Table 8. Bandgap of some solids
Material	$E_g$ (eV)
B (β-rhombohedral)	1.56
uranium diboride	0
tungsten diboride	0
LaPtBN	0